Measured properties

compound, source, unit cell
"La2HfZrO7 (Fd-3m, 99.8% dense)", lab-measured, a = 10.79 Å
"C7H8N2O3S (P-1, 110 K)", lab-measured, 9.8 Å³ per atom
"Be (P63/mmc, 298 K)", lab-measured, "a = 2.29 Å, c = 3.58 Å, 8.1 Å³ per atom"
LuSeClO3 (Pnma), lab-measured, "a = 7.15 Å, b = 6.82 Å, c = 8.64 Å"
"EuMo6S8 (P-1, 40 K)", lab-measured, 18.7 Å³ per atom
"BaCo2AsVO8 (R-3, trigonal honeycomb, 213 K)", lab-measured, "a = 5.04 Å, c = 22.93 Å"
Eu (Im-3m), lab-measured, "a = 4.61 Å, 48.9 Å³ per atom"
Gd2Si2O7 (P-1), lab-measured, 12.3 Å³ per atom
"NdNi2B2C (I4/mmm, polycrystal, 295 K)", lab-measured, c = 10.08 Å
"SmI3 (R-3, powder)", lab-measured, c = 20.8 Å
PrH2 (Fm-3m), lab-measured, a = 5.51 Å
"Na3Fe(PO4)2 (C2/c, powder)", lab-measured, "a = 9.07 Å, c = 13.87 Å"
"KBrF4 (I4/mcm, powder)", lab-measured, "a = 6.17 Å, c = 11.1 Å"
"RbC4O4N3H2 (P21/c, 298 K)", lab-measured, 11.9 Å³ per atom
PuSe (Fm-3m), lab-measured, "a = 5.77 Å, 24.1 Å³ per atom"
"Al(MoS2)4 (F-43m, powder, 300 K)", lab-measured, a = 9.73 Å
"NaK(AsSe2)2 (Cc, 293 K)", lab-measured, "a = 7.74 Å, b = 10.01 Å, c = 12.28 Å"
"Li3Co2SbO6 (C2/m, powder)", lab-measured, "b = 9.04 Å, c = 5.18 Å"
"Co2.406Zn14.481Mn3.113 (P64, hexagonal delta-phase, hP60, 293 K)", lab-measured, "a = 11.33 Å, c = 7.68 Å"
TiO (C2/m), lab-measured, b = 4.14 Å
PaO2 (Fm-3m), lab-measured, "a = 5.5 Å, 13.9 Å³ per atom"
"CdH14C10N4 (P3221, 200 K)", lab-measured, "a = 8.66 Å, c = 13.71 Å, 10.2 Å³ per atom"
Mg0.95Fe0.05SiO3 (Pnma), lab-measured, c = 4.78 Å
"C4H3CdI2N2 (P21/c, 223 K)", lab-measured, 16.6 Å³ per atom